Laboratory data

Ba2GaGeN (P21/m) by measurement -> unit cell 26.9 Å³ per atom
C6H13O5N (P-1, 120 K) by measurement -> unit cell 8.2 Å³ per atom
Hf1.9Zr0.1Si (I4/mcm) by measurement -> unit cell a = 6.55 Å
C7H6Cl3Si (P-1, 293 K) by measurement -> unit cell 13.8 Å³ per atom
Rh3Pb2S2 (R-3m, 293 K) by measurement -> unit cell a = 5.7 Å
Re2Cl5O4 (P1) by measurement -> unit cell c = 8.08 Å
Tb3NiGaS7 (P63, powder) by measurement -> unit cell c = 6.08 Å
Fe8N (I4/mmm, film, 40 nm, 295 K) by measurement -> unit cell a = 5.71 Å, c = 6.28 Å
AgH3C2N4 (C2/c, 296 K) by measurement -> unit cell 10.7 Å³ per atom
Cs3As (P63cm, 293 K) by measurement -> unit cell a = 10.78 Å, c = 11.15 Å, 46.8 Å³ per atom
ErFe4Cu3O12 (Pn-3, 100 K) by measurement -> unit cell a = 7.29 Å, 9.7 Å³ per atom
NiC6O4N2H5 (P21212, 293 K) by measurement -> unit cell a = 6.58 Å, b = 15.42 Å, c = 7.89 Å, 11.1 Å³ per atom
H4PbC3ClO2 (P21/c, 296 K) by measurement -> unit cell 11.4 Å³ per atom
AlSbO4 (P42/mnm) by measurement -> unit cell c = 2.96 Å
ErInRh (P-62m) by measurement -> unit cell a = 7.46 Å, c = 3.84 Å, 20.6 Å³ per atom
Ti0.978Zr0.096Al0.926 (P4/mmm) by measurement -> unit cell c = 4.08 Å